Table 6. Band-gap energy of some solids
Material	E_g (eV)
uranium trisilicide (USi₃)	0
CeNi₂Si₂	0
Cu1.92Zn0.98Ge0.18Si0.85Se4	1.95
Sr₂Si₅N₈	4.68
elemental silicon	1.12
Cu₂CdSiS₄	2.45
RuSiTa	0
Fe₅SiB₂	0
Cu₂SrSiS₄	3.04
triiron silicide	0